Laboratory data

compound	work function (measured) [eV]
Ag (Fm-3m, (100) face)	4.4
Sm (R-3m, film, 3.4 nm)	2.8
Ba (Im-3m)	2.5
MoS2 (P63/mmc, monolayer, 2H monolayer)	5.2
Te (P3121)	5
Bi2Se3 (R-3m, surface, (001) face, layered quintuple-layer structure)	5.4
La0.4Sr0.6B6 (Pm-3m)	2.6
NiO (Fm-3m, film)	4.7
Pd (Fm-3m)	5.3
Cs2TeI6 (Fm-3m, film)	5
LaB5.86 (Pm-3m, (110) face, 300 K)	2.6
Ag (Fm-3m, surface, (100) face, fcc)	4.4
NdB6 (Pm-3m, (110) face, 295 K)	3.2
Cd (P63/mmc)	4.1
CoPdO2 (R-3m, film, (0001) face)	4.7
Cr3Te4 (C2/m, film, 7 nm)	5.5
AlInP2 (F-43m, (001) face)	4.3
Mo (Im-3m, (111) face)	4.4
Al (Fm-3m, (100) face)	4.3